Experimental results

As measured, Sr2Co0.5Ta0.5O4 (I4/mmm) is found to have a unit cell of a = 3.9 Å, c = 12.6 Å.
AlH2Pb3OF9 (P-1) was studied experimentally, and its unit cell equals 13.0 Å³ per atom.
CsTiAsO5 (Pna21, 183 K) was studied experimentally, and its unit cell equals a = 13.46 Å, b = 6.85 Å, c = 10.71 Å, 15.4 Å³ per atom.
As measured, La3Pd4Ge4 (Immm) is found to have a unit cell of a = 4.23 Å, b = 4.38 Å, c = 25.01 Å.
CsSbS2 (P21/c) was studied experimentally, and its unit cell equals 32.6 Å³ per atom.
Tb10Co3In10 (Pbam, powder) was studied experimentally, and its unit cell equals a = 25.54 Å, b = 24.05 Å, c = 3.61 Å.
As measured, Cu2ZnSn0.7Si0.3Se4 (I-42m) is found to have a unit cell of a = 5.67 Å.
BaYMn2O6 (P2) was studied experimentally, and its unit cell equals 11.6 Å³ per atom.
As measured, GaH5C5Br3N (P21/c, 123 K) is found to have a unit cell of 16.4 Å³ per atom.
As measured, Na2BeSi2O6 (Fdd2) is found to have a unit cell of a = 6.88 Å, b = 21.13 Å, c = 21.19 Å, 11.7 Å³ per atom.
As measured, EuGa4 (I4/mmm, powder, BaAl4-type tetragonal, 300 K) is found to have a unit cell of a = 4.4 Å, c = 10.66 Å.
C6H8N2O2S (P21/c, 150 K) was studied experimentally, and its unit cell equals a = 7.82 Å, b = 12.99 Å, c = 7.62 Å.